Gap
- gadolinium fluorosulfide: 2.53 eV
- gadolinium orthoferrite: 2.21 eV
- Gd2InSbO7: 2.9 eV
- LaGdCuO4: 1.8 eV
- Gd1.05Sc0.95Se3: 1.2 eV
- gadolinium sesquisulfide: 2.55 eV